Sn2SbS1.5Se0.5I3 is known to have a forbidden gap of around 1.55 eV. It takes around 0.52 eV to lift an electron across the forbidden gap of CuAuSe4. The forbidden gap of In4SnSe4 is 1.6 eV. The valence and conduction bands of Pb2P2Se6 are separated by around 1.88 eV. Consider NaSc(SeO3)2, which has a forbidden gap of approximately 5.5 eV. Another example is HfS0.4Se1.6, with a forbidden gap of 1.35 eV. PbTe0.65Se0.35 is characterized by a forbidden gap of approximately 0.3 eV. It takes 1.92 eV to lift an electron across the forbidden gap of Ga0.90In0.10Se. Cu2GeS2.4Se0.6 is a semiconductor whose forbidden gap is 1.57 eV. Li2HgSnSe4 has a 1.93 eV forbidden gap.